CuSbPbS1.5Se1.5
Energy gap: 1.06 eV

NaBa₄Ge₃S₁₀Cl
Energy gap: 3.49 eV

YbS
Energy gap: 1.0 eV

KCuLa₂S₆
Energy gap: 2.4 eV